Zn0.33Cd0.67Se has a band gap of around 1.99 eV.

$E_g$(Zn0.83Cd0.17Se) = 2.49 eV.